For PtTh, the band gap is zero.

PrPt3Si has a band gap of 0 eV. It is a metal.

Tl2Pt3 is a metallic conductor, and has no band gap.

ScPt2 is metallic, so its band gap is 0 eV.

Potassium hexaiodoplatinate(IV) (K2PtI6) (E_g = 1.36 eV) is a semiconductor.

The conduction band of cesium hexaiodoplatinate (Cs2PtI6) lies about 1.3 eV above its valence band.